Experimental results

When Dy2Hf2O7 (Fm-3m, 298 K) is measured, the linear thermal expansion coefficient is 7.69 10⁻⁶/K.

When Bi2Se3 (R-3m, at 270 K, by x-ray diffraction, on a powder) is measured, the linear thermal expansion coefficient is 13.67 10⁻⁶/K.

Researchers measured Ca(HO)2 (P-3m1, powder, along c, 308 to 643 K) and found that its linear thermal expansion coefficient is 52.55 10⁻⁶/K.

When MgO (Fm-3m, polycrystal, 293 K) is measured, the linear thermal expansion coefficient is 11 10⁻⁶/K.

Researchers measured Hf0.97Zr0.03C (Fm-3m, 100% dense, 296 to 1273 K) and found that its linear thermal expansion coefficient is 7.353 10⁻⁶/K.

Researchers measured AlN (P63mc, along c, 293 to 1073 K) and found that its linear thermal expansion coefficient is 4.2 10⁻⁶/K.

Researchers measured LaNb0.9As0.1O4 (C2/c, 90% dense, 323 to 613 K) and found that its linear thermal expansion coefficient is 13.9 10⁻⁶/K.

Researchers measured CeSiO4 (I41/amd, powder, 298 to 1138 K) and found that its linear thermal expansion coefficient is 4.83 10⁻⁶/K.

Researchers measured NaH (Fm-3m, 295 K) and found that its linear thermal expansion coefficient is 64 10⁻⁶/K.

Researchers measured Al (Fm-3m, 298 K) and found that its linear thermal expansion coefficient is 23.1 10⁻⁶/K.

Researchers measured Nb2O5 (P2/m, powder, along c, 295 to 1273 K) and found that its linear thermal expansion coefficient is 5.87 10⁻⁶/K.

When Pd2Si (P-62m, powder, along c, 295 to 1073 K) is measured, the linear thermal expansion coefficient is 1.6 10⁻⁶/K.